PbBi2Se4
Band gap: 0.32 eV

Sr1.31Pb0.69GeSe4
Band gap: 1.65 eV

calcium selenide
Band gap: 3.85 eV

zinc aluminum selenide
Band gap: 3.5 eV

Tl4GeSe4
Band gap: 1.6 eV

CuSe3Br
Band gap: 2.0 eV